Researchers measured Co2MnSi (Fm-3m, at room temperature, by Brillouin light scattering, on epitaxial films) and found that its spin stiffness is 575 meV Å².